Forbidden gap
- Ba3Zr2S7: 1.28 eV
- TlSbS2: 1.56 eV
- Li2CdGeS4: 3.15 eV
- SnS1.74Se0.26: 1.92 eV